With a bandgap of 2.42 eV, CsAgCdS2 is a semiconductor.

KAgCdS2 (Eg = 1.92 eV) is a semiconductor.